The band-gap energy is 2.02 eV for K₄Hf₃Se₁₄, 3.7 eV for K₃GeS₃(OH)(H₂O), 2.2 eV for KSmGeSe₄ and 1.91 eV for KV₃O₈.